{"formula": "Sr4V2(Se2O7)3 (Fdd2, powder, UV-vis diffuse reflectance)", "source": "lab-measured", "band gap [eV]": 2.66}
{"formula": "RbI (Fm-3m)", "source": "lab-measured", "band gap [eV]": 5.8}